{"formula": "GaN (P63mc, film, (10-10) face): Binding energy of the filled nitrogen dangling-bond surface state on the clean, bare (10-10) surface of thick n-type wurtzite GaN: it lies 3.1 eV below the Fermi level (positive means below), close to the valence band edge. This is a surface level, not a band gap", "source": "experimental", "value [eV]": 3.1}
{"formula": "AlN (P63mc, film): Room-temperature band-gap bowing parameter b of wurtzite Al(1-x)Ga(x)N over the whole range x = 0 to 1, with Eg = (1-x)Eg(AlN) + x Eg(GaN) - b x(1-x); positive b means the gap lies below the straight line", "source": "experimental", "value [eV]": 0.9}
{"formula": "CdSe (P63mc, 300 K): bowing of the excitonic gap over x = 0 to 1", "source": "experimental", "value [eV]": 0.416}
{"formula": "SiC (P63mc, 4-layer polytype, film): depth below the conduction band edge of the (2-/-) acceptor level of the carbon vacancy in 4H-SiC, Z1 trap, assigned to the hexagonal site", "source": "experimental", "value [eV]": 0.59}
{"formula": "C (Fd-3m): Photon energy of the zero-phonon line of the ND1 band, the internal optical excitation of the negatively charged carbon vacancy in diamond", "source": "experimental", "value [eV]": 3.15}
{"formula": "ZnO (P63mc, 3 K): Photon energy (not a shift) at 3 K of the near-band-edge emission from excitons bound to hydrogen on an oxygen site (multicoordinated H in an oxygen vacancy, H_O) in ZnO, at trace hydrogen content", "source": "experimental", "value [eV]": 3.3627}
{"formula": "InN (F-43m, film): Bowing parameter b of the direct optical gap (absorption edge) of zincblende In(1-x)Ga(x)N; positive b means the gap lies b*x*(1-x) below the straight line between InN and GaN (the abstract prints b without its unit, eV by convention)", "source": "experimental", "value [eV]": 1.84}
{"formula": "InSe (R3m, 77 K): Photon energy of the donor to Zn-acceptor pair emission band that appears in InSe at 77 K with 0.05-0.5 at.% Zn in the melt; it lies below the 1.33 eV free-exciton band of undoped InSe and is not the band gap", "source": "experimental", "value [eV]": 1.17}
{"formula": "SrTiO3 (Pm-3m, film): Depth of the filled, localized N 2p level below the conduction band (positive = below) in SrTiO3 with 0.049 N per formula unit on oxygen sites; the band gap itself is unchanged by N", "source": "experimental", "value [eV]": 2.7}
{"formula": "CdTe (F-43m, film, zincblende, 14 K): shear deformation potential b", "source": "experimental", "value [eV]": -0.76}
{"formula": "LaB6 (Pm-3m, (100) face): Work function of the (100) face of a thick LaB6 single crystal, from the Richardson plot of a hot thermionic cathode (not a room-temperature value)", "source": "experimental", "value [eV]": 2.86}
{"formula": "AlFe3 (Fm-3m): Formation energy of one Fe vacancy in Fe3Al, from positron lifetimes; positive means that forming the vacancy costs energy; the experiment does not resolve the Fe sublattice, and the quoting authors assign it to the Fe site next to 4 Al and 4 Fe", "source": "experimental", "value [eV]": 0.92}